PtTh
Bandgap: 0 eV

Ir3Th7
Bandgap: 0 eV

AlTh2
Bandgap: 0 eV

Th3As4
Bandgap: 0.43 eV